The band gap of Hg2Cl2 is about 3.5 eV. Cs2SnBr4.25Cl1.75 ($E_g$ = 3.33 eV) is a wide-gap material. Hg3S2Cl2 and NbCl5 have band gaps of 2.56 and 2.7 eV, respectively.